PbBi2O6 and NaVO3 have energy gaps of 1.92 and 3.1 eV, respectively.